How wide is the band gap in Cs4Cd(BiCl6)2? It's 3.2 eV. SrCsFe4As4 has a band gap of 0 eV. It is a metal.